With an energy gap of 2.53 eV, C16H24Cl4CuN2 is a semiconductor.

The energy gap in Na3C3N3O3 amounts to 5.06 eV.

C22H14 (P-1) has an energy gap of about 1.78 eV.

Na2H3C3N3O4 exhibits an energy gap of 5.06 eV.